Experimental results

Ga1.04In0.96P2 (F-43m, absorption edge from p-i-n photocurrent, 300 K) | measured | band gap 1.89 eV
Cs2AgBi0.25Sb0.75Br6 (Fm-3m, film) | measured | band gap 1.97 eV
WS2 (P63/mmc, monolayer, reflectance contrast spectroscopy, 20 K) | measured | band gap 2.41 eV
ZrSiO4 (I41/amd, estimate from synchrotron-excited luminescence spectra) | measured | band gap 7.1 eV
Ba2InSbSe5 (Cmc21, powder) | measured | band gap 1.92 eV
LaCuSeO (P4/nmm, film, free-exciton photoluminescence peak (exciton bound by about 50 meV), 300 K) | measured | band gap 2.89 eV
Al2SiO5 (Pnma, XPS valence edge plus core-level electron energy loss onset) | measured | band gap 9.1 eV
Zn0.969Co0.031S (P63mc, nanostructure, UV-Vis) | measured | band gap 3.51 eV
Pb14As6S23 (P21/m, powder, diffuse reflectance absorption edge) | measured | band gap 1.38 eV
CuInS2 (I-42d, film, chalcopyrite, external quantum efficiency derivative) | measured | band gap 1.48 eV
SnS0.73Se0.27 (Pnma, diffuse reflectance) | measured | band gap 1.15 eV
Ag1.5Cu1.5PS4 (Pmn21, diffuse reflectance) | measured | band gap 2.37 eV